The valence and conduction bands of BaCd2P2 are separated by about 1.46 eV.

With a band gap of 0.64 eV, Ba2Cr4GeSe10 is a semiconductor.

The valence and conduction bands of BaHf0.365Zr0.635S3 are separated by 1.89 eV.

Ba5Nb4O15 (Eg = 3.8 eV) is a wide-gap material.

Ba4Hf1.056Zr2.944S12 is known to have a band gap of 1.88 eV.

The accepted value for the band gap of Ba3FeS4Cl is 1.65 eV.

What is the band gap of BaSn3? It has none, as it is a metal.

The accepted value for the band gap of barium metatantalate (BaTa2O6) is around 4.1 eV.

Ag2BaSiSe4 is a semiconductor with a band gap of about 1.83 eV.

BaZnSnS4 exhibits a band gap of about 3.25 eV.